Laboratory data

NaH (Fm-3m, 298.15 K) was studied experimentally, and its standard entropy equals 40 J/(mol K). As measured, Ta0.5C0.5 (Fm-3m, 298.15 K) is found to have a standard entropy of 21.13 J/(mol K). As measured, Sr2CoMoO6 (I4/m, 298.15 K) is found to have a standard entropy of 244.4 J/(mol K). As measured, Ag2CO3 (P21/m, 298.15 K) is found to have a standard entropy of 167 J/(mol K). Bi2O3 (P21/c, 298.15 K) was studied experimentally, and its standard entropy equals 152 J/(mol K). As measured, FeCl3 (R-3, powder, 298.15 K) is found to have a standard entropy of 147.8 J/(mol K). CaMgSiO4 (Pnma, 298.15 K) was studied experimentally, and its standard entropy equals 108.1 J/(mol K). Ca (Fm-3m, 298.15 K) was studied experimentally, and its standard entropy equals 41.6 J/(mol K). As measured, GeO2 (P3221, 298 K) is found to have a standard entropy of 55.29 J/(mol K). As measured, Nd2O3 (P-3m1, 298 K) is found to have a standard entropy of 158.6 J/(mol K). As measured, CuCl (F-43m, 298.15 K) is found to have a standard entropy of 86.2 J/(mol K). As measured, Cu3AsS4 (Pmn21, 298.15 K) is found to have a standard entropy of 258 J/(mol K).